Gap
- Pd3Sn2: 0 eV
- LaPd2Ge2: 0 eV
- PdTl2: 0 eV
- Ce2PdIn8: 0 eV
- ErPdSb: 0.28 eV
- Pd1.25Te2: 0 eV